SiC (α) is a semiconductor whose band gap is about 3.0 eV.

CeRhSi₂ has a band gap of 0 eV. It is a metal.

Cr₅Si₃ has a band gap of 0 eV. It is a metal.

TiSi₂ has a band gap of 0 eV. It is a metal.

For Si0.068Ge0.916Sn0.016, the band gap is 0.71 eV.

What is the band gap of Co(SiP)₃? It is about 1.46 eV.

The conduction band of Ag₈SiSe₆ lies approximately 0.97 eV above its valence band.

How wide is the band gap in BaSi₂? It's 1.3 eV.

What is the band gap of YbRh₂Si₂? It has none, as it is a metal.

CeRu₂Si₂ is metallic, so its band gap is 0 eV.